Researchers measured Cu3O4V (I-42m, roughly, at an unstated temperature, by diffuse reflectance, on a powder) and found that its optical gap is 1.2 eV. When CsSnCl3 (P21/c, at room temperature, by UV-visible absorption spectroscopy, on a powder) is measured, the optical gap is 3.3 eV. When ZnPS3 (C2/m, taking the gap as direct, at room temperature, from a Tauc plot of absorption, on a single crystal) is measured, the optical gap is 3.3 eV. Researchers measured Pb2WO5 (C2/m, at an unstated temperature, by ultraviolet and visible reflectance, on a powder) and found that its optical gap is 3.9 eV. Researchers measured K2Hg3Ge2S8 (Aea2, at an unstated temperature) and found that its optical gap is 2.6 eV. When CsCu2Br3 (Cmcm, powder, photoluminescence excitation peak at room temperature) is measured, the optical gap is 3.9 eV. Researchers measured SnS (Pnma, film, 4 layers, 1.8 nm, optical absorbance) and found that its optical gap is 1.4 eV. Researchers measured TiClO (Pmmn, at an unstated temperature, by optical spectroscopy) and found that its optical gap is 2.0 eV.